[measured] EuGaSi (P6/mmm): unit cell = a = 4.169 Å, c = 4.554 Å
[measured] In0.784Sn0.188Pd3.028 (I4/mmm): unit cell = a = 4.114 Å, c = 7.434 Å
[measured] LuTl3 (Pm-3m): unit cell = a = 4.653 Å, 25.18 Å³ per atom
[measured] SrLi2SnS4 (I-42m, 296 K): unit cell = a = 6.659 Å, c = 7.918 Å, 21.94 Å³ per atom
[measured] Ba2YNbO6 (Fm-3m): unit cell = a = 8.432 Å, 14.99 Å³ per atom
[measured] La2MgTiO6 (Pnma, powder, orthorhombic double perovskite, Pbnm setting): unit cell = a = 5.561 Å, b = 5.574 Å, c = 7.862 Å
[measured] Rb2TiCu2S4 (P42/mcm, 153 K): unit cell = a = 5.605 Å, c = 13.154 Å
[measured] Ni0.97Sn0.03O (Fm-3m, doped, rock salt): unit cell = a = 4.181 Å
[measured] BaHgO2 (P6322): unit cell = a = 6.904 Å, c = 11.97 Å, 20.59 Å³ per atom
[measured] LiPO3 (P21/c): unit cell = 11.91 Å³ per atom
[measured] K2S2O8 (P-1): unit cell = b = 5.505 Å
[measured] SmTaO4 (C2/c, powder, monoclinic, I2/a setting): unit cell = a = 5.444 Å, b = 11.115 Å, c = 5.081 Å